The band gap in AlF3 amounts to 11.0 eV. LiSrAlF6 possesses a band gap of approximately 10.4 eV. The band gap is 10.59 eV in BaF2, against 8.3 eV in BaBrF. Take the band gap of ThNF to be 3.0 eV. Consider CF0.5, which has a band gap of 2.2 eV.